Forbidden gap
- Ga2Te3: 1.1 eV
- Cd0.9482Zn0.0518Te: 1.54 eV
- AgTe: 0.73 eV
- CsTe2O6: 1.36 eV
- Se0.5Te0.5: 0.75 eV
- Mo6Te6I2: 0 eV